Ag2BiO3
Energy gap: 1.25 eV

Ca3GeO
Energy gap: 0.8 eV

BiCuTeO
Energy gap: 0.4 eV

Gd2Sn2O7
Energy gap: 4.9 eV